Experimental results

## GeS (Pnma, orthorhombic layered, along c, 77 K)
Experimental results
hole mass: 2.44 m_e

## InP (F-43m, heavy holes)
Experimental results
hole mass: 0.565 m_e

## Cu2CoSnS2Se2 (I-42m, 4.2e+18 carriers per cm³, 298 K)
Experimental results
hole mass: 0.42 m_e